Take the band gap of cobalt triphosphide (CoP3) to be approximately 0.43 eV.

The band gap of CeZn3P3 (0.37 eV) is narrower than that of boron subphosphide (3.3 eV).

Another example is ScV0.1P0.9O4, with a band gap of 4.24 eV.

Niobium phosphide (NbP) is a metal, with no band gap.

How wide is the band gap in yttrium monophosphide (YP)? It's about 1.0 eV.